Band-gap energy
- ZrI₂: 0.1 eV
- RbIO₃: 4.0 eV
- Tl₂TeI₆: 1.47 eV
- BiOIO₃: 3.2 eV
- AgIO₃: 3.4 eV
- SbI₃(S₈)₃: 2.52 eV